AlCuS2 (I-42d, polycrystal): Solubility limit of Fe in CuAlS2: largest x at which CuAl(1-x)Fe(x)S2 (Fe replacing Al, not Cu) formed a chalcopyrite solid solution, in alloys prepared at 5.5 GPa and 573 to 1573 K; CuAlS2 and CuFeS2 were not fully miscible | experimental | value 0.1 mole fraction of CuFeS2